| Crystal | Gap (eV) |
|---|---|
| ZnSnP2 (chalcopyrite) | 1.66 |
| Li2ZnSnS4 | 2.87 |
| Zn0.4Mg0.6WO4 | 4.76 |
| Zn3Ta2O8 | 4.5 |
| ZnSe | 2.7 |
| BiZn2VO6 | 2.4 |
| Zn3As2 | 0.93 |
| Cu2ZnSn0.5Si0.5S4 | 1.7 |
| Zn0.5Mg0.5Ga2O4 | 4.75 |
| Na2ZnSe2 | 2.9 |